CuGaSSe has a 2.08 eV bandgap.

For Li6PS5I, $E_g$ = 3.91 eV.

The accepted value for the bandgap of Cs2Sn2S6 is around 2.44 eV.

With a bandgap of 3.9 eV, K2ZnS2 is a wide-gap material.